The band gap in BiRhO₃ amounts to around 1.3 eV. Ge₃Rh₅ is a metallic conductor, and has no band gap. Re₂Sc is a metallic conductor, and has no band gap. MoRe is a metallic conductor, and has no band gap.